composition	value (experimental) [K per unit As fraction x]
KP(HO2)2 (Fdd2): Slope dTc/dx of the ferroelectric ordering (Curie) temperature, where the polar orthorhombic phase forms from the paraelectric tetragonal one, with the fraction x of P replaced by As in KH2P(1-x)As(x)O4; approximate, linear at impurity-level x; negative means As lowers Tc (about 0.6 K per 1% of P replaced)	-60